Energy gap
- AgSbO₃ (ilmenite): 2.4 eV
- Ag₂In₂SiSe₆: 1.68 eV
- Ag₃SI (β): 1.11 eV
- Ag₅Cd₈: 0 eV
- La₅Ti₂AgS₅O₇: 2.2 eV
- AgAlO₂: 2.95 eV